How wide is the forbidden gap in Ga1.2In0.8O3? It's approximately 3.82 eV.

UNi₂In is a metal, with no forbidden gap.

Bi₃In₅ is a metal, with no forbidden gap.

For CuIn2Se3.5, E_g = 1.22 eV.

CeRhIn₅ is a metallic conductor, and has no forbidden gap.

It takes 2.8 eV to lift an electron across the forbidden gap of indium sesquioxide.

Mg₂In is a metallic conductor, and has no forbidden gap.

The forbidden gap in GaInO₃ amounts to around 3.3 eV.

Cesium sodium indium chloride (Cs₂NaInCl₆) has a forbidden gap of 4.9 eV.

Consider Ga0.85In0.15Se, which has a forbidden gap of 1.89 eV.